Band gap
- Tl₄GeSe₄: 1.6 eV
- CsCe₂CuSe₄: 1.55 eV
- LaFS0.81Se0.19: 2.53 eV
- GeS0.15Se0.85: 1.21 eV